Niobium diboride (NbB₂) is a metal, with no band gap.

Boron monosulfide exhibits a band gap of 3.1 eV.